UIn3 has a gap of 0 eV. It is a metal.

UPdIn has a gap of 0 eV. It is a metal.

InSbMoO6's gap is 2.9 eV.

Y2InSbO7 ($E_g$ = 2.62 eV) is a semiconductor.